With a band gap of approximately 1.37 eV, Cu7GeSe5I is a semiconductor. CuSbSe2 exhibits a band gap of approximately 1.1 eV.